What is the band gap of ZrIrSb? It is about 1.9 eV.

IrSb₂ has a 0.98 eV band gap.

The accepted value for the band gap of FeNiSb₆ is 0.16 eV.

Consider Gd₂FeSbO₇, which has a band gap of approximately 2.15 eV.